For Ce3I(SiS4)2, $E_g$ = 2.92 eV. What is the bandgap of CsHfCuS3? It is about 1.7 eV. Consider In4S5, which has a bandgap of 0.9 eV. $E_g$(Cu3YS3) = 1.78 eV.